Mn₃B₄ has no energy gap: it is a metal. HoNi₂B₂C is a metal (Eg = 0 eV).